Experimental results

| compound | refractive index, lab-measured |
|---|---|
| K2CaC2O6 (R-3m, at 589 nm, in the basal plane) | 1.6 |
| PbTiO3 (P4mm, ceramic, at 633 nm, 300 K) | 2.7 |